YGa2 (P6/mmm, powder): Pressure at which, on compression, YGa2 begins an isostructural transition from the ambient AlB2-type phase to a second AlB2-type phase with a much smaller c/a (a grows, c collapses) | lab-measured | value 6.2 GPa
Te (P3121, nanostructure): Pressure at which the rhombohedral (beta-Po-type, R-3m) phase Te-IV appears on compressing initially trigonal P3121 Te nanoplates at room temperature, by way of triclinic Te-II and monoclinic Te-III | lab-measured | value 23.8 GPa
B2O3 (P3121): Pressure above which ambient-pressure B2O3 (P3121) was found to transform into the high-pressure polymorph (Cmc21) in early experiments; reported thresholds span 2-6 GPa depending on temperature | lab-measured | value 2.5 GPa
SrCrO4 (P21/c, monazite-type): monazite to scheelite, from abrupt absorption edge shift | lab-measured | value 8.3 GPa